The conduction band of BaCdGeS4 lies 2.58 eV above its valence band. The accepted value for the energy gap of MnCd4Te5 is 1.72 eV. CdGa4Sb4Te exhibits an energy gap of about 0.8 eV. Cadmium tetraphosphide (CdP4) is a semiconductor with an energy gap of around 1.0 eV.